EuC₄O₄
Bandgap: 2.64 eV

Eu₃InP₃
Bandgap: 0.5 eV

europium orthoniobate
Bandgap: 4.73 eV

EuMn₂P₂
Bandgap: 0.68 eV